Experimental results

## Ba(FeAs)2 (I4/mmm, powder, 300 K): Pressure derivative of the bulk modulus, dB/dP at zero pressure, of tetragonal BaFe2As2 at 300 K, from compression over 0-20 GPa (fitted together with B0 = 65.7 GPa); positive means stiffening
Experimental results
value: 3.9 1

## KCl (Fm-3m): Elasto-optic constant p11 at 589 nm: change of 1/n^2 for light polarised along a cube axis per unit strain along that axis (tensile strain positive; a positive value means stretching lowers the refractive index)
Experimental results
value: 0.246 1

## KBe2BO3F2 (R-3c, at 1064 nm): Birefringence (greatest less least principal refractive index) at 1064 nm of the R32 polymorph of KBe2BO3F2 (the R32 phase's own value, not a change from R-3c)
Experimental results
value: 0.077 1

## GaN (P63mc): logarithmic volume derivative of the electronic dielectric constant (the squared long-wavelength refractive index), d ln ε∞ / d ln V, averaged over the ordinary and extraordinary rays, at room temperature, under hydrostatic pressure up to 8 GPa (positive: it falls on compression)
Experimental results
value: 1.22 1

## Sn (Im-3m, polycrystal, 295 K): Pressure derivative dB/dP of the bulk modulus of bcc Sn at 76 GPa and room temperature (positive: stiffens on compression), from a Birch-Murnaghan fit of volumes from 76 to 230 GPa
Experimental results
value: 3.8 1

## TiAl (P4/mmm, polycrystal): Axial ratio c/a of the γ-TiAl phase (face-centred tetragonal cell) at room temperature with 5 at.% Nb in place of Ti in a Ti-44Al-0.2B alloy, slightly down from 1.0124 without Nb
Experimental results
value: 1.0116 1

## NaCl (Fm-3m, polycrystal, 300 K): Cell volume of rock-salt NaCl at 11.73 GPa and 300 K relative to that at ambient pressure, V/V0 (below 1 is contraction); pressure derived from simultaneously measured sound speeds and density
Experimental results
value: 0.7702 1

## Tb2Ti2O7 (Fd-3m, powder, cubic pyrochlore): B' below 9 GPa, third-order Birch-Murnaghan
Experimental results
value: 6.6 1

## In (I4/mmm, powder, 78 K): axial ratio c/a of the face-centred tetragonal cell (1 for fcc) at 78 K, in In with 8.000 at.% Sn
Experimental results
value: 1.1075 1

## Ta (Im-3m, powder): Pressure derivative of the isothermal bulk modulus, dB/dP, of bcc Ta at room temperature and zero pressure (uncertainty 0.5; B = 190 GPa); positive means that pressure stiffens the crystal
Experimental results
value: 3.7 1

## ZnSe (F-43m, 295 K): Hydrostatic pressure derivative dc44/dP of the elastic constant c44 of zinc-blende ZnSe at 295 K, measured up to 0.6 GPa; positive means stiffening
Experimental results
value: 0.43 1

## Ru (P63/mmc, powder, hcp, 300 K): K0', third-order Birch-Murnaghan EoS
Experimental results
value: 4.15 1

## Mg (P63/mmc, powder, 300 K): Pressure derivative K' of the bulk modulus in a Vinet fit to the volume of hcp Mg against pressure at 300 K, up to the bcc transition (K0 = 30.9 GPa, V0 fixed at 23.1495 A^3 per atom)
Experimental results
value: 4.56 1

## BaTiO3 (P63/mmc, 6-layer polytype, powder): Fraction of the Fe atoms that sit on the face-sharing Ti(2) site (2/3 would be random) in 6H BaTiO3 with 10% of Ti replaced by Fe, annealed at 1500 C
Experimental results
value: 0.61 1

## MnZn3 (Pm-3m): Axial ratio c/a that Cu3Au-type MnZn3 takes on when it orders antiferromagnetically below 130 K (c/a is 1 in the cubic paramagnetic state, so c becomes shorter than a)
Experimental results
value: 0.95 1

## CsPb2Cl5 (I4/mcm, powder): Pressure derivative of the bulk modulus, B' = dB/dP (uncertainty 2; positive means stiffening), from one third-order Birch-Murnaghan fit with B0 = 14 GPa of cell volume over the whole tetragonal range, to about 4.7 GPa (assigned I4/mcm to 1.27 GPa and I4/m above)
Experimental results
value: 6 1

## LaCo5 (P6/mmm, powder, hexagonal CaCu5-type, 300 K): B' from Birch-Murnaghan fit to measured volumes up to about 40 GPa
Experimental results
value: 4.3 1

## Ti2InC (P63/mmc, powder, 295 K): Pressure derivative of the bulk modulus, K0' = dK/dP at zero pressure (positive: the crystal stiffens under compression), from a Birch-Murnaghan fit (K0 = 148 GPa) of cell volume against quasi-hydrostatic pressure up to 53 GPa
Experimental results
value: 4.2 1

## LaGaO3 (R-3c, 438 K): EPR g factor, field perpendicular to the threefold axis, of isolated trace Gd3+ (S = 7/2) on the La site of rhombohedral LaGaO3 at 438 K; uncertainty 0.002
Experimental results
value: 1.992 1

## RbTaO3 (Amm2, powder, 300 K): Relative permittivity of the cubic Pm-3m perovskite phase at 300 K and 1 MHz (approximate; the orthorhombic Amm2 phase of the same ceramic gives 200 at 5 K)
Experimental results
value: 1500 1

## In (I4/mmm, powder, 78 K): axial ratio c/a of the face-centred tetragonal cell (1 for fcc) at 78 K, in In with 2.524 at.% Sn
Experimental results
value: 1.0922 1

## YCrO4 (I41/amd, powder, zircon, 300 K): B0' of zircon phase
Experimental results
value: 4.7 1

## TiTe2 (P-3m1, powder, 1T, CdI2-type trigonal): B0' from Murnaghan EOS fit up to 8 GPa
Experimental results
value: 7.19 1

## KClO4 (Pnma, powder, orthorhombic): K0' from thermal Birch EOS fit
Experimental results
value: 5.9 1

## RbTaO3 (Amm2, powder, 270 K): Peak relative permittivity at the transition between tetragonal P4mm and cubic Pm-3m, 270 K, 1 MHz
Experimental results
value: 1700 1

## Na (Im-3m, 298 K): Thermodynamic Grüneisen parameter (dimensionless, not the expansion coefficient) of bcc sodium at 298 K under a hydrostatic pressure of 15 kbar, down from 1.21 at zero pressure
Experimental results
value: 0.98 1

## CdAl2S4 (I-4, powder, 300 K): Axial ratio c/a under 9.9 GPa of hydrostatic pressure, up smoothly from 1.82 at 1 atm
Experimental results
value: 1.84 1

## Tm2O3 (Ia-3, nanostructure, cubic C-type): B0', third-order Birch-Murnaghan
Experimental results
value: 5 1

## Si (Fd-3m): Relative volume change dV/V0 per P atom in phosphorus-diffused Si (V0 is the volume of one Si atom; negative means the lattice contracts), as reported by Cohen in 1967
Experimental results
value: -0.11 1

## Mn2AlCo (F-43m, film, 69 nm): Tetragonal ratio c/a of a (001) film under in-plane biaxial compression to a = 5.66 Å on GaAs (about -2.7% against the 5.82 Å of the same film once annealed and relaxed to cubic; negative strain is compressive)
Experimental results
value: 1.05 1

## Cu (Fm-3m): Volume size factor of Au dissolved in fcc Cu, (1/V)(dV/dx) in the dilute limit, with V the mean atomic volume and x the Au atomic fraction; positive means the lattice expands
Experimental results
value: 0.4759 1

## KCl (Fm-3m): Elasto-optic constant p44 at 589 nm: change of the off-diagonal element of the inverse optical dielectric tensor per unit engineering shear strain in the cube axes (tensile strain positive)
Experimental results
value: -0.0298 1